The band gap is 0 eV for NbGe2, 0 eV for Nb, 0 eV for Nb3Sn, 0 eV for Nb3P, 3.6 eV for Na2Nb4O11 and 0 eV for NbB.